Laboratory data

composition, source, value [GPa]
"In2Se3 (P61, powder): Volume response of gamma-In2Se3 to hydrostatic pressure up to about 3 GPa at room temperature, as the zero-pressure bulk modulus K0 = -V dP/dV of a Birch-Murnaghan fit with K' fixed at 4 and V0 fixed at 853 A^3; positive means the cell shrinks under pressure", measured, 28.2